Band-gap energy
- K2Mg0.5Zn2.5Se4: 3.06 eV
- KLaTiO4: 4.09 eV
- K2Ag2SnS4: 2.66 eV
- K2PdBr4: 1.82 eV
- KVO3: 3.1 eV
- KBe2BO3F2: 8.43 eV